{"formula": "InSe (P-6m2): Acceptor level in Hg-doped p-type InSe, as its height above the valence band top (positive is into the gap), for 0.02 to 0.1 at% Hg; from the 1.237 eV donor-acceptor emission, with the same level found by Hall effect", "source": "measured", "value [eV]": 0.07}